Bandgap
- K0.8Fe1.6Se2: 0.5 eV
- KLaTiO4: 4.09 eV